La2Rh3Ge5 is a metal (Eg = 0 eV). GdRh3B is a metal (Eg = 0 eV). RhSc is a metallic conductor, and has no energy gap. Pb2Rh has no energy gap: it is a metal. LaRhSi2 is a metallic conductor, and has no energy gap. HfRh3 is a metal, with no energy gap. PuRh3 is a metal (Eg = 0 eV). NaRhO2 is characterized by an energy gap of 1.8 eV. Ce2Ge5Rh3 is a metal (Eg = 0 eV). The energy gap of GeRh is 0 eV, as it is metallic.